The accepted value for the band gap of BiSeI is around 1.32 eV. Take the band gap of HfSe₃ to be 1.02 eV. Cu2ZnSnS1.84Se2.16 is a semiconductor with a band gap of 1.27 eV. ZnAl₂Se₄'s band gap is around 3.5 eV.